SnO2 has a bandgap of around 3.6 eV.

The valence and conduction bands of FeZnMo3O8 are separated by 1.2 eV.

Ca2Sb2O7 (Eg = 4.02 eV) is a wide-gap material.

The accepted value for the bandgap of NaAu(IO3)4 is 2.6 eV.

Another example is LaOI, with a bandgap of 4.82 eV.

The bandgap in Bi2Ti2O7 amounts to approximately 3.0 eV.

CsNbWO6 has a bandgap of 3.5 eV.

YRuO3 is a narrow-gap material whose bandgap is around 0.07 eV.

For Cd0.5Ca0.5O, Eg = 2.83 eV.

NiWO4 possesses a bandgap of 2.97 eV.